With a band gap of around 3.5 eV, Mn4Ta2O9 is a wide-gap material. The band gap of La2Mo3O12 is about 3.6 eV. The conduction band of CsAl0.33W1.67O6 lies 3.5 eV above its valence band. LaCuOTe is characterized by a band gap of about 2.31 eV.